{"formula": "AlNi (Pm-3m, polycrystal, 1941 K): Solid solubility limit of Re in stoichiometric B2 NiAl (quasi-binary NiAl-Re section, in equilibrium with Re metal) at the eutectic temperature, 1668 degC, in at.% of all atoms", "source": "experimental", "value [at.%]": 0.6}
{"formula": "Ti3Sn (P63/mmc, 1173 K): Solubility limit of Ta in Ti3Sn at 1173 K, as a percentage of all atoms (the dissolved Ta sits mainly on Ti sites, not Sn sites)", "source": "experimental", "value [at.%]": 9.3}
{"formula": "TiCo2 (Fd-3m, polycrystal, 1073 K): Solubility limit of Y in cubic (C15) TiCo2 at 800 °C: the greatest Y content the phase takes up at equilibrium, in percent of all atoms (the site Y occupies is not stated)", "source": "experimental", "value [at.%]": 2.5}
{"formula": "VSi2 (P6222, 723 K): Maximum solid solubility of Zn in VSi2 at 450 °C, in atomic percent Zn, from the Si-V-Zn isothermal section (the site that Zn takes is not stated)", "source": "experimental", "value [at.%]": 1}
{"formula": "Ti3Al (P63/mmc, 1273 K): Upper bound on the equilibrium solid solubility of Y in Ti3Al at 1000 °C: less than 0.1 at.% Y dissolves (a limit, not a measured amount; the site Y takes was not determined)", "source": "experimental", "value [at.%]": 0.1}
{"formula": "Zr3Al2 (P42/mnm, polycrystal, 1073 K): Solid solubility of Ti in Zr3Al2 at 800 °C, with Ti replacing Zr: the highest Ti content measured in the phase, as a percentage of all atoms (the true limit may be higher)", "source": "experimental", "value [at.%]": 14.4}
{"formula": "NbCr2 (Fd-3m, polycrystal, 1623 K): Approximate solid-solubility limit of W in the NbCr2 Laves phase at 1623 K, in at.% W, from the measured Nb-Cr-W phase diagram; the phase field extends in the direction of W replacing Nb rather than Cr", "source": "experimental", "value [at.%]": 8}
{"formula": "Ti2Cu (I4/mmm, polycrystal, 1173 K): Ni dissolved in Ti2Cu (replacing Cu) when saturated against NiTi and CuTi at 900 °C, as Ni's share of all atoms in the phase (with 66.76 at.% Ti and 28.07 at.% Cu)", "source": "experimental", "value [at.%]": 5.17}